| Crystal | Band gap (eV) |
|---|---|
| SnS2 | 2.2 |
| LaFS0.11Se0.89 | 2.23 |
| Na6CdS4 | 2.92 |
| Pb2P2S6 | 2.57 |
| Ba3Sc0.5In1.5O5Cu2S2 | 2.09 |
| BaTiS3 | 0.3 |